| Crystal | E_g (eV) |
|---|---|
| Cs2HgSe2 | 2.9 |
| Cu1.93Zn0.98Si1.03Se4 | 2.22 |
| YSeBO2 | 3.45 |
| SrCdGeSe4 | 1.9 |
| SnS1.76Se0.24 | 1.95 |
| ZnCdSe2 | 2.1 |